In₂Mo₁₅Se₁₉ has no forbidden gap: it is a metal.

What is the forbidden gap of BiCuOS0.5Se0.5? It is 0.89 eV.

The forbidden gap in Mg₂GeSe₄ amounts to 2.02 eV.

What is the forbidden gap of antimony(III) selenide (Sb₂Se₃)? It is 1.2 eV.